antimony sulfide
Bandgap: 1.7 eV

Cu₃HoS₃
Bandgap: 1.65 eV

bismuth sulfide chloride (BiSCl)
Bandgap: 1.89 eV

Dy₃GaS₆
Bandgap: 2.8 eV

BaHf0.64Zr0.36S3
Bandgap: 1.96 eV

Cu₃Cd₂In₃S₈
Bandgap: 1.43 eV

CuGa₃S₅
Bandgap: 2.4 eV

KMo₆S₈
Bandgap: 0 eV

RuS1.92
Bandgap: 1.29 eV

RbBiS₂
Bandgap: 1.36 eV